| Material | $E_g$ (eV) |
|---|---|
| EuC₄O₄ | 2.64 |
| LaMnO₃ | 1.1 |
| Ba₂NiWO₆ | 3.2 |
| NaV₂O₅ | 0.9 |
| Li₂B₄O₇ | 10.1 |
| BaCoSO | 1.3 |